RbSc(SeO3)2
Forbidden gap: 4.9 eV

NiSc2
Forbidden gap: 0 eV

Ba3Sc0.5In1.5O5Cu2S2
Forbidden gap: 2.09 eV

Al2Sc
Forbidden gap: 0 eV